The valence and conduction bands of Gd3Al5O12 are separated by 5.87 eV.

What is the energy gap of Ca3GeO? It is approximately 0.8 eV.

E_g(YbAlO3) = 5.0 eV.

La3GaS5O is known to have an energy gap of approximately 2.3 eV.

CsNdNb2O7 is known to have an energy gap of 3.64 eV.

The valence and conduction bands of CdGa2O4 are separated by around 3.5 eV.